Fe5SiB2 is a metal (E_g = 0 eV). Consider Na2SrSiS4, which has a band gap of around 3.87 eV. Na3Si17 has no band gap: it is a metal. The conduction band of Cu1.92Zn0.98Ge0.18Si0.85Se4 lies 1.95 eV above its valence band.